Experimental results

Researchers measured ZnAl2O4 (Fd-3m, polycrystal) and found that its Young's modulus is 282 GPa.